Measured properties

- Li (Im-3m, at 453.7 K): heat of fusion (experimental) 3 kJ/mol
- AgBr (Fm-3m, at 700 K, by copper-block calorimetry, on a single crystal): heat of fusion (experimental) 8.5 kJ/mol